Experimental results

| compound | value [meV/%], experimental |
|---|---|
| P (Cmce, film, 4 layers): Shift of the lowest optical transition E11 (optical band gap) of 4-layer black phosphorus per 1% of in-plane biaxial strain, tensile positive (the gap widens under tension); linear fit within about ±0.3% | 185 |
| InSe (R3m, few layer, 5 nm, rhombohedral gamma): magnitude of direct gap increase per % in-plane uniaxial compressive strain | 140 |
| InSe (R3m, nanostructure, 7 nm): Increase of the band-gap photoluminescence energy of a 7 nm thick gamma-InSe flake per 1% in-plane uniaxial compressive strain (positive value = gap widens under compression; up to 0.62% compression, in-plane direction not stated) | 123 |
| InSe (R3m, few layer, 5 nm, rhombohedral gamma): magnitude of direct gap decrease per % in-plane uniaxial tensile strain | 154 |